In2FeS3.6Se0.4 possesses a forbidden gap of about 1.33 eV. For Pr₄Se₃O₄, the forbidden gap is 1.87 eV. MoSe₂ is a semiconductor with a forbidden gap of 1.1 eV. How wide is the forbidden gap in HgGa₂Se₄? It's around 1.95 eV.